Experimental results

Cd (P63/mmc, film): Photoelectric threshold wavelength (longer means a lower work function) of the thinnest evaporated Cd films, too thin to be visible, ±25 angstrom. Thicker, visible films gave 3030 ± 30 angstrom, so no shift with thickness was seen. Thickness and crystal face were not determined by measurement -> value 3025 angstrom
Cd (P63/mmc, film): Photoelectric threshold wavelength (longer means a lower work function) of evaporated Cd films thick enough to be slightly visible, ±30 angstrom. Thinner, invisible films gave 3025 ± 25 angstrom, so no shift with thickness was seen. Thickness and crystal face were not determined by measurement -> value 3030 angstrom